NaBi(WO₄)₂ has a 3.47 eV forbidden gap. It takes 5.0 eV to lift an electron across the forbidden gap of Si₂Al₄O₄N₄. How wide is the forbidden gap in Sr₂WO₅? It's approximately 4.0 eV. LuMnO₃ is known to have a forbidden gap of 1.1 eV. CeNiAsO has a forbidden gap of 0 eV. It is a metal. The accepted value for the forbidden gap of Ti0.993V0.007O2 is around 3.18 eV. NiO is a wide-gap material with a forbidden gap of around 3.85 eV. LaCoAsO is a metallic conductor, and has no forbidden gap. What is the forbidden gap of PbO (tetragonal)? It is about 1.9 eV. The valence and conduction bands of Ba₃S(GeOS₃) are separated by about 3.63 eV.